## Zn2NBr (Pna21)
Measured results
band gap: 3.28 eV

## CrSBr (Pmmn, FeOCl-type layered, scanning tunnelling spectroscopy)
Measured results
band gap: 1.54 eV

## Cu0.68Ag0.3InTe2 (I-42d, powder optical absorption, 295 K)
Measured results
band gap: 0.9 eV

## GaN (P63mc, wurtzite, optical)
Measured results
band gap: 3.4 eV

## SnSe2 (P-3m1, optical absorption, 300 K)
Measured results
band gap: 1.2 eV

## Al0.9Ga0.1As0.56Sb0.44 (F-43m, photocurrent spectrum)
Measured results
band gap: 1.59 eV

## InSe (R3m, few layer, 12 nm, rhombohedral gamma, photoluminescence)
Measured results
band gap: 1.34 eV

## Ag8SnSe6 (Pmn21, powder, optical absorption)
Measured results
band gap: 0.8 eV

## Cs2AgBi0.5Sb0.5Br6 (Fm-3m, film, photothermal deflection spectroscopy)
Measured results
band gap: 2.1 eV

## Sr2CdTeO6 (P21/c, powder, diffuse reflectance)
Measured results
band gap: 3.8 eV

## Pb0.98Cd0.02Te (Fm-3m, film, spectroscopic ellipsometry)
Measured results
band gap: 0.38 eV

## WO3 (P21/c, powder, monoclinic, UV-Vis diffuse reflectance, 300 K)
Measured results
band gap: 2.88 eV

## RbEr2AsS7 (C2/c, powder, monoclinic, diffuse reflectance spectroscopy)
Measured results
band gap: 2.42 eV

## PbF2 (Fm-3m, reflectance, 298 K)
Measured results
band gap: 5.84 eV

## Hg0.316Cd0.684Se (F-43m, infrared transmission, 5 K)
Measured results
band gap: 1.03 eV

## VCu3S4 (P-43m, nanostructure, diffuse reflectance)
Measured results
band gap: 1.2 eV